Gap
- CdGeAs2: 0.53 eV
- K6CdTe4: 2.51 eV
- CsCdYSe3: 2.54 eV
- SrCd2P2: 1.29 eV
- CdP4: 1.0 eV
- SrCdSnSe4: 1.54 eV
- Ba2Cd(BO2)6: 4.59 eV
- Cs2CdGe3Se8: 2.49 eV
- Cd2Os2O7: 0.08 eV
- Ba2CdTeO6: 3.3 eV